| Crystal | Band gap (eV) |
|---|---|
| Na₂ZnSe₂ | 2.9 |
| ErMo₆Se₈ | 0 |